The gap of ZnBi12O20 (2.69 eV) is narrower than that of yttrium tantalate (5.1 eV).

The conduction band of YAB (YAl3(BO3)4) lies approximately 7.5 eV above its valence band.

Lithium magnesium germanate (Li2MgGeO4) has a gap of about 5.47 eV.

Strontium niobium oxynitride (SrNbO2N) is a semiconductor. Its gap is 1.8 eV.

Tetratitanium heptoxide is a narrow-gap material whose gap is approximately 0.25 eV.

Going from Bi2Mo2O9 to zinc antimonate, the gap rises from 3.1 eV to 3.38 eV.

The gap in CaV2O4 amounts to 0.07 eV.

The gap of PbVO3Cl is 2.25 eV.